{"formula": "Zr(WO4)2 (P213, 0 K)", "source": "experimental", "elastic constant C12 [GPa]": 75.5}
{"formula": "LiNbO3 (R3c, trigonal ferroelectric, point group 3m, 298 K)", "source": "experimental", "elastic constant C12 [GPa]": 54.7}
{"formula": "Rb2SnBr6 (Fm-3m)", "source": "experimental", "elastic constant C12 [GPa]": 10.4}
{"formula": "MnF2 (P42/mnm, 295 K)", "source": "experimental", "elastic constant C12 [GPa]": 79.7}
{"formula": "Ca3TaGa1.5Al1.5Si2O14 (P321, 296 K)", "source": "experimental", "elastic constant C12 [GPa]": 74}
{"formula": "Ta0.904W0.096 (Im-3m, 298 K)", "source": "experimental", "elastic constant C12 [GPa]": 164.8}
{"formula": "Er (P63/mmc, 295 K)", "source": "experimental", "elastic constant C12 [GPa]": 29.4}
{"formula": "CoAl2O4 (Fd-3m)", "source": "experimental", "elastic constant C12 [GPa]": 170.3}
{"formula": "NaF (Fm-3m, 300 K)", "source": "experimental", "elastic constant C12 [GPa]": 21.05}
{"formula": "MgO (Fm-3m, rocksalt)", "source": "experimental", "elastic constant C12 [GPa]": 95.4}
{"formula": "NaAlSi3O8 (P-1)", "source": "experimental", "elastic constant C12 [GPa]": 32.2}
{"formula": "Fe (Im-3m, 0 K)", "source": "experimental", "elastic constant C12 [GPa]": 138.1}
{"formula": "Ca5P3O12F (P63/m)", "source": "experimental", "elastic constant C12 [GPa]": 49.99}
{"formula": "Fe0.41Ni0.59 (Fm-3m)", "source": "experimental", "elastic constant C12 [GPa]": 151}
{"formula": "C0.9975B0.0025 (Fd-3m, doped, diamond)", "source": "experimental", "elastic constant C12 [GPa]": 122}
{"formula": "CsI (Pm-3m, 300 K)", "source": "experimental", "elastic constant C12 [GPa]": 6.67}